{"formula": "RbN3 (I4/mcm, 298.15 K)", "source": "measured", "formation enthalpy [kJ/mol]": -3.766}